| Material | Energy gap (eV) |
|---|---|
| Cr5B3 | 0 |
| CrTe | 0 |
| BaCr2As2 | 0 |
| Cs(SbS2)2 | 2.05 |